ScCuCa0.01O2
Band gap: 3.91 eV

LiNiO2
Band gap: 0.4 eV

CuFeO2
Band gap: 1.5 eV

MgWO4
Band gap: 4.06 eV

Zn0.95Mg0.05O
Band gap: 3.26 eV

La2Co2Se2O3
Band gap: 1.4 eV